CeMg₂
Band gap: 0 eV

CeNiAsO
Band gap: 0 eV

Ce₂Sn₅
Band gap: 0 eV

Ce₃I(SiS₄)₂
Band gap: 2.92 eV

CeNi₂Si₂
Band gap: 0 eV

CeBe₁₃
Band gap: 0 eV